| formula | optical gap [eV], experimental |
|---|---|
| NiWO4 (P2/c, from a Tauc plot that assumes an indirect gap, at room temperature, by optical absorption, on a platelet of compacted powder) | 3.0 |
| BiI3 (R-3, rhombohedral R-3) | 1.67 |
| BaBrI (Pnma, exciton peak in VUV luminescence excitation spectrum) | 5.35 |
| CsSc(SeO3)2 (Pnma, UV-vis diffuse reflectance, 298 K) | 5.2 |